Table 9. Band gap of some solids
Material	$E_g$ (eV)
EuAgSeF	2.11
Eu4O4Se3	1.26
Eu(ZnAs)2	1.12
EuZrS3	1.09
EuGa2Te4	1.1
europium monosulfide	1.65
RbEuAsS3	2.0
europium	0
Cu2EuGeSe4	1.74
Eu3InP3	0.5